CuCo₂S₄ is a metal, with no bandgap.

C₁₈H₁₀Cl₂O₂S₂'s bandgap is 2.08 eV.

E_g(Nb₃Cl₈) = 1.12 eV.

Hg₃Se₂Cl₂'s bandgap is approximately 3.2 eV.

For LiCl, the bandgap is approximately 9.4 eV.

CsMgCl₃ possesses a bandgap of 8.5 eV.

CsTl0.84Cl3 has a 2.5 eV bandgap.

BiSCl is known to have a bandgap of 1.89 eV.

E_g(CuAlBr₂Cl₂) = 4.39 eV.

Cs₃Bi₂Cl₉ has a 3.28 eV bandgap.